Band gap
- Ba2Cd2Cu2S5: 2.21 eV
- Ba4SiSb2Se11: 1.43 eV
- BaZnSnS4: 3.25 eV
- BaTeH2(OF2)2: 5.9 eV